NaInS0.5Se1.5 has a band gap of approximately 2.48 eV. In2FeS4's band gap is 1.38 eV.